According to lab measurements, Ce5In4Pt2 (Pbam, 291 K) has a unit cell of a = 8.21 Å, b = 18.58 Å, c = 3.82 Å, 26.5 Å³ per atom.
According to lab measurements, Ni3Mn (Pm-3m, 295 K) has a unit cell of a = 3.59 Å.